Some typical values of the gap are 0.34 eV for cobalt diphosphide and 0 eV for Co2Sc.